Researchers measured TmIO (P4/nmm) and found that its unit cell is a = 3.895 Å, c = 9.184 Å, 23.22 Å³ per atom.
Researchers measured CoH10C4O8 (P21/c, 298 K) and found that its unit cell is 8.95 Å³ per atom.
Researchers measured Ti4MoSiB2 (I4/mcm, powder, tetragonal T2 (Mo5SiB2 type), out-of-plane ordered) and found that its unit cell is a = 6.07 Å, c = 11.37 Å.
When NpN2 (Fm-3m, 298 K) is measured, the unit cell is a = 5.324 Å, 12.57 Å³ per atom.
Researchers measured HoAlB14 (Imma) and found that its unit cell is a = 5.816 Å, b = 10.399 Å, c = 8.182 Å, 7.73 Å³ per atom.
When KCuMnS2 (I4/mmm, 6 K) is measured, the unit cell is a = 3.941 Å, c = 13.215 Å.
When Sr2Co2O5 (Ima2) is measured, the unit cell is a = 15.778 Å, b = 5.574 Å, c = 5.47 Å, 13.36 Å³ per atom.
Researchers measured NiSi3P4 (I-42m, powder, tetragonal famatinite type, 300 K) and found that its unit cell is a = 5.155 Å, c = 10.345 Å.